The band gap is 4.6 eV in Gd₂SO₂, against 2.44 eV in Cs₂SnS₁₄.

The conduction band of K₂Sn₂S₈ lies 2.16 eV above its valence band.

The conduction band of Ba₂FeBiS₅ lies about 1.28 eV above its valence band.